SnI₂(O₃F)₂
Band gap: 4.08 eV

RbPbCO₃F
Band gap: 4.1 eV

Cs₂O
Band gap: 2.0 eV

Lu0.5Dy0.5VO4
Band gap: 3.64 eV